Reported measurements

Cr23C6 (Fm-3m): Slope of the measured volume per atom (cell volume over 116 atoms) of Cr23-xFexC6 against the Fe fraction of the metal atoms, x/23, from a linear fit to Yakel's data for x = 0 to 7.36: V = 10.439 - 0.574 (x/23) Å^3. Negative means that the lattice shrinks as Fe replaces Cr; Fe is spread over several metal sites | measured | value -0.574 Å^3 per atom per unit Fe fraction x/23